The band gap is 3.35 eV for RbTiPO5, 0.4 eV for CoPS, 0.2 eV for As0.19P0.81, 0 eV for MoRuP, 3.23 eV for Rb2InP2S7, 0 eV for ZrRuP, 0.48 eV for V2PO5, 3.85 eV for BiPO4 (P21/c), 0 eV for WP2 and 0.9 eV for GeP.